Reported measurements

Cr2Se3 (R-3, powder, rhombohedral NiAs-derived) by measurement -> magnetic order antiferromagnetic
SrIrO3 (C2/c, down to 1.7 K, by magnetic susceptibility and heat capacity, on a single crystal) by measurement -> magnetic order none
LuFe2Si2 (I4/mmm, down to 5 K, by magnetometry, on a polycrystal) by measurement -> magnetic order none
Co3BO5 (Pbam, ludwigite, orthorhombic) by measurement -> magnetic order ferrimagnetic
EuAuSb (P63/mmc, in an incommensurate helix of ferromagnetic layers, at 1.6 K, by neutron diffraction, on a single crystal) by measurement -> magnetic order antiferromagnetic
Ni50Mn33In17 (Fm-3m, cubic L2_1 austenite) by measurement -> magnetic order ferromagnetic
UCu2Si2 (I4/mmm, of the U moments, at 2 K, by magnetisation measurements, on a single crystal, for U) by measurement -> magnetic order ferromagnetic
LuGa5Co (P4/mmm, on a single crystal) by measurement -> magnetic order none
Ge0.935Fe0.065 (Fd-3m, diamond-type) by measurement -> magnetic order ferromagnetic
Nd2BaNiO5 (Immm, powder, orthorhombic Immm linear-chain nickelate) by measurement -> magnetic order antiferromagnetic
TiAs (P63/mmc, down to 2 K, by magnetisation measurements, on a polycrystal) by measurement -> magnetic order none
CeRhIn (P-62m, at a low temperature, by magnetic susceptibility) by measurement -> magnetic order none
BaCo2Ru4O11 (P63/mmc, powder, hexagonal R-type ferrite structure) by measurement -> magnetic order ferromagnetic
K(NiSe)2 (I4/mmm, down to 1.8 K, from the magnetic susceptibility, on a powder) by measurement -> magnetic order none
CePd2Ge2 (I4/mmm, ThCr2Si2-type tetragonal) by measurement -> magnetic order antiferromagnetic
YFe2Ge2 (I4/mmm, down to 2 K, by neutron scattering, on single crystals) by measurement -> magnetic order none
Ce2Ni2Sn (Immm, of the Ce moments, by magnetisation and resistivity, at low temperature, for Ce) by measurement -> magnetic order antiferromagnetic
CeSnPd (Pnma, in a spiral pattern, by neutron diffraction, at low temperature) by measurement -> magnetic order antiferromagnetic
MnTiO3 (R3c) by measurement -> magnetic order antiferromagnetic
PuB2C (R-3m, down to 2 K, by magnetic susceptibility and heat capacity, on a polycrystal) by measurement -> magnetic order none
PuS (Fm-3m) by measurement -> magnetic order none
MnWO4 (P2/c, wolframite, monoclinic) by measurement -> magnetic order antiferromagnetic
Ho2Mo3Si4 (P21/c, of the Ho moments, from the magnetic susceptibility, on a polycrystal, for Ho) by measurement -> magnetic order antiferromagnetic
CaFeClO2 (C2/m, by magnetometry, on single crystals) by measurement -> magnetic order antiferromagnetic
Na6Mn(SO4)4 (P21/c, powder, monoclinic vanthoffite type, 1.7 K) by measurement -> magnetic order antiferromagnetic
MnPt3 (Pm-3m, by magnetisation measurements, on epitaxial films) by measurement -> magnetic order ferromagnetic
Co3TeO6 (C2/c, at low temperature) by measurement -> magnetic order antiferromagnetic
TbNi2B2C (Immm, orthorhombic low-temperature magnetic phase) by measurement -> magnetic order antiferromagnetic
CsCuCl3 (P6122, with 120° order in the plane, helical along c, at 4.2 K, by neutron diffraction, on a single crystal) by measurement -> magnetic order antiferromagnetic
Cu2H3ClO3 (P21/c, at low temperature) by measurement -> magnetic order antiferromagnetic
NdPt (Cmcm, at 4.2 K, by neutron diffraction, on a polycrystal) by measurement -> magnetic order ferromagnetic
ErCuSi (P63/mmc, at low temperature) by measurement -> magnetic order antiferromagnetic